With a band gap of about 1.5 eV, Cs₂TeI₆ is a semiconductor. The accepted value for the band gap of CsNdTa₂O₇ is about 4.4 eV. What is the band gap of Cs? It has none, as it is a metal. Cs2NaLa0.995Ce0.005Br6 exhibits a band gap of approximately 5.95 eV.